Cu1.10Ga1.09Ge0.91S4 is a semiconductor whose bandgap is 2.49 eV.

UGa3 is metallic, so its bandgap is 0 eV.